Energy gap
- NiGa₂S₄: 1.5 eV
- HfS1.6Se0.4: 1.73 eV